Nb3Se12I
Forbidden gap: 0.2 eV

Nb5Se4
Forbidden gap: 0 eV

Ba5Nb4O15
Forbidden gap: 3.8 eV

CoNb4Si
Forbidden gap: 0 eV

Nb2SnC
Forbidden gap: 0 eV

LiBi4Nb3O14
Forbidden gap: 3.0 eV